Laboratory data

GdCo5 (P6/mmm, powder): Ferrimagnetic compensation temperature (Gd and Co/Ni sublattice moments cancel) of GdCo3Ni2, with 40% of the Co replaced by Ni, taken as the magnetization minimum in 10 kOe; it rises with Ni content | lab-measured | value 230 K
LiFeO2 (I41/amd): Néel temperature of cation-ordered tetragonal γ-LiFeO2 (antiferromagnetic below it, paramagnetic above), from the transition seen in the magnetic susceptibility | lab-measured | value 295 K
YVO3 (Pnma): Neel temperature of YVO3, below which the V spins order antiferromagnetically, mainly C-type (antiparallel within each V plane, parallel from plane to plane) | lab-measured | value 116 K
Sm(MnSi)2 (I4/mmm): Neel temperature (antiferromagnetic order of the Mn moments) with 10% of Si replaced by Ge, down from 432 K for SmMn2Si2 in the same study | lab-measured | value 420 K
Mn3Pt (Pm-3m, powder): Néel temperature, at which the high-temperature collinear antiferromagnetic order (doubled magnetic cell) gives way to paramagnetism (±10 K); the order below 365 K is triangular (120°) | lab-measured | value 475 K
AlNi (Pm-3m): Néel temperature (antiferromagnetic order, coexisting with a ferromagnetic component) of B2 NiAl with 40% of the Al replaced by Mn, NiAl0.6Mn0.4 | lab-measured | value 181 K
MnBi (P63/mmc): Temperature at which the ferromagnetic order of MnBi vanishes on heating; the loss is abrupt and comes with decomposition into paramagnetic Mn1.08Bi and Bi, so it is a lower limit on the true Curie temperature | lab-measured | value 630 K
TePb (Fm-3m): Curie-Weiss temperature of paramagnetic PbTe doped with nominally 1 and 2 at.% Gd, from chi = C/(T - theta); negative means weak antiferromagnetic coupling between Gd ions (not an ordering temperature) | lab-measured | value -1.8 K
MnGaCo2 (Fm-3m, polycrystal): Curie temperature (ferromagnetic order) of L21 Co2MnGa with half of the Co replaced by Ni (NiCoMnGa) | lab-measured | value 636 K
Mn2AlB2 (Cmmm): Upper Curie temperature (a ferromagnetic component appears on cooling the antiferromagnet) with 54% of the Mn replaced by Fe | lab-measured | value 95 K
TiSi2 (Fddd, film): Lower bound on the drop in the C49-to-C54 transformation temperature of TiSi2 films when the Ti is alloyed with a small amount of Ta (alloys of 1 to 20 at.% studied): lowered by more than 100 K against pure Ti (positive means lower; a kinetic temperature on ramp heating, not an equilibrium one) | lab-measured | value 100 K
Al2CuO4 (Fd-3m, powder): Spin-glass transition temperature (zero-frequency limit of the ac susceptibility peak) of CuAl2O4 with no Al replaced by Ga (x = 0) | lab-measured | value 1.82 K